The band gap in Ba₂InSbSe₅ amounts to 1.92 eV. For CuIn₃Se₅, the band gap is 1.21 eV. Another example is Ga0.2In0.8P, with a band gap of around 1.54 eV. CsCdInTe₃ is characterized by a band gap of 1.78 eV. Ce₂PdIn₈ has no band gap: it is a metal. Ba₂GdInSe₅ possesses a band gap of about 2.24 eV.